| Material | E_g (eV) |
|---|---|
| tin dibromide (SnBr₂) | 3.4 |
| bismuth tellurium bromide | 0.62 |
| cesium bismuth bromide (Cs₃Bi₂Br₉) | 2.54 |
| triniobium octabromide (Nb₃Br₈) | 0.37 |